The band gap of Ag2PbGeS4 (1.68 eV) is narrower than that of NaYbS2 (2.7 eV).

The band gap in TlGaS2 amounts to 2.45 eV.

FeTa3S6 is a metal (Eg = 0 eV).

CdSc2S4 is a semiconductor. Its band gap is 2.3 eV.

The valence and conduction bands of Sr3Sc2Cu2S2O5 are separated by 3.14 eV.